Energy gap
- lanthanum(III) iodide: 3.3 eV
- La2Mn2Se2O3: 1.38 eV